TlTaS₃
Forbidden gap: 0.78 eV

BaAu₂S₂
Forbidden gap: 2.49 eV